Table 5. Band gap of some solids
Material	$E_g$ (eV)
CsCe2CuSe4	1.55
CuGa0.25In0.75Se2	1.13